Y2Si3N4O3 (P-421m, powder): Solubility limit of Al on the Si sites, with O replacing N alongside: near x = 0.6 (weighed-out) in Y1.98Ce0.02Si3-xAlxO3+xN4-x. The lattice parameters increase nearly linearly with x up to this limit and stay constant beyond it by measurement -> value 0.6 Al atoms per formula unit